Measured properties

Task: give the experimental result for YbAl3Pd2 (P6/mmm, 90 K).
Answer: unit cell a = 9.28 Å, c = 4.222 Å, 17.49 Å³ per atom

Task: give the experimental result for FeP2H26C4N2O14 (P21/c, 213 K).
Answer: unit cell 8.00 Å³ per atom

Q: What unit cell has been measured for In0.756Pd0.924Au0.32 (Pm-3m)?
A: a = 3.244 Å.

Q: What unit cell has been measured for La(GeRu)2 (I4/mmm, polycrystal)?
A: a = 4.314 Å, c = 10.129 Å.

Q: What unit cell has been measured for Ca2AlH8S2ClO12F2 (I4/m)?
A: a = 6.87 Å, c = 13.342 Å, 11.24 Å³ per atom.

Task: give the experimental result for FeCuSO (P4/nmm, 296 K).
Answer: unit cell a = 3.822 Å, c = 8.645 Å, 15.78 Å³ per atom

Task: give the experimental result for HgH4C4N2Cl2 (C2/m, 293 K).
Answer: unit cell 13.67 Å³ per atom

Task: give the experimental result for Ce2Ni2Zn (Immm).
Answer: unit cell a = 4.365 Å, b = 5.43 Å, c = 8.279 Å

Q: What unit cell has been measured for In1.942Sn0.058O3 (Ia-3, doped, bixbyite)?
A: a = 10.133 Å.

Q: What unit cell has been measured for Gd11Ni4In9 (Cmmm, polycrystal)?
A: b = 21.76 Å.

Q: What unit cell has been measured for CuHgSeBr (Pmma)?
A: a = 10.201 Å, b = 4.312 Å, c = 9.256 Å, 25.45 Å³ per atom.

Q: What unit cell has been measured for LiHoS2 (R-3m)?
A: a = 3.892 Å, c = 18.55 Å.

Task: give the experimental result for CuVP2S6 (C2).
Answer: unit cell a = 5.946 Å, b = 10.299 Å, c = 6.687 Å

Task: give the experimental result for La2CuO4 (Cmce, powder, 295 K).
Answer: unit cell c = 5.399 Å

Q: What unit cell has been measured for CoSb2Br2O3 (P-1)?
A: a = 5.306 Å, b = 7.812 Å, c = 8.063 Å.

Task: give the experimental result for C21H13Cl4N3 (C2/c, 90 K).
Answer: unit cell 11.53 Å³ per atom

Q: What unit cell has been measured for Li4AlSbO6 (C2/c, 298 K)?
A: a = 5.038 Å, b = 8.711 Å, c = 9.727 Å.

Task: give the experimental result for HoRh2 (Fd-3m).
Answer: unit cell a = 7.425 Å, 17.06 Å³ per atom

Task: give the experimental result for Rb3Ta2AsS11 (Cc, 100 K).
Answer: unit cell 25.67 Å³ per atom

Task: give the experimental result for HgH4C3NCl2 (P-1, 100 K).
Answer: unit cell 13.95 Å³ per atom

Q: What unit cell has been measured for C10H10F6IN2P (C2/m, 170 K)?
A: 12.43 Å³ per atom.

Q: What unit cell has been measured for LaFeGe3 (I4mm, 300 K)?
A: c = 9.979 Å.

Task: give the experimental result for C3H5N5 (P21/c, 295 K).
Answer: unit cell 9.31 Å³ per atom

Q: What unit cell has been measured for KMnSb (P4/nmm, powder, 295 K)?
A: c = 8.147 Å.